Laboratory data

| formula | value [K], measured |
|---|---|
| Cu2Te2Cl2O5 (P-4, powder): Néel temperature (incommensurate antiferromagnetic order) of Cu2Te2O5Cl2 with 25% of the Cl replaced by Br, down from 18.2 K without Br | 17.2 |